Some typical values of the band gap are 0 eV for Nb3Si, 0 eV for Ti3SiC2, 0.7 eV for Mn15Si26 and 0 eV for LaRhSi3.